Na(FeSb3)4
Band gap: 0 eV

NaCl
Band gap: 8.7 eV